Values from experiment

## Ca1.008Mg0.984Fe0.005Mn0.003C2O6 (R-3, in the basal plane, 298 K)
Measured results
thermal conductivity: 6.85 W/(m K)